The bandgap of Mn2Ga is 0 eV, as it is metallic.

Sr2MnGe2OS6 (Eg = 3.2 eV) is a wide-gap material.

MnC2(SN)2 is a wide-gap material with a bandgap of about 4.2 eV.

Consider MnZnTe2, which has a bandgap of 2.0 eV.